Experimental results

- ErBi2IO4 (P4/mmm): unit cell (experimental) a = 3.89 Å, c = 9.55 Å, 18.1 Å³ per atom
- CuH3C3N2 (P21/c, 294 K): unit cell (experimental) 11.4 Å³ per atom
- Ca3Co2O6 (R-3c, powder, 295 K): unit cell (experimental) a = 9.07 Å, c = 10.38 Å
- Na3InAs2 (P21/c): unit cell (experimental) 23.9 Å³ per atom
- H10C3BrNO (P-1, 293 K): unit cell (experimental) 9.4 Å³ per atom
- Rb2SnO2 (P212121): unit cell (experimental) a = 5.76 Å, b = 7.49 Å, c = 11.17 Å, 24.1 Å³ per atom
- CaCdSn (P-62m): unit cell (experimental) a = 7.63 Å, c = 4.7 Å
- BHO2 (P21/c, 295 K): unit cell (experimental) a = 6.77 Å
- C7H9N2O2S (P-1, 129 K): unit cell (experimental) 10.5 Å³ per atom
- Sc6RuTe2 (P-62m, polycrystal, 295 K): unit cell (experimental) a = 7.72 Å
- NaAg2 (Fd-3m, powder): unit cell (experimental) a = 7.94 Å
- TiO2 (I41/amd, powder): unit cell (experimental) a = 3.79 Å, c = 9.55 Å